NaAlSi is a metal ($E_g$ = 0 eV).

The band gap of Cd4SiS6 is around 2.75 eV.

Fe3Sc2Si5 is metallic, so its band gap is 0 eV.

Li2ZnSiS4 is a wide-gap material. Its band gap is 3.9 eV.